Bandgap
- C5H6IN3O2: 2.53 eV
- Cr2GaC: 0 eV
- V2AlC: 0 eV
- C28H20F4N6: 0.81 eV
- ThNi2B2C: 0 eV
- C26H16: 1.4 eV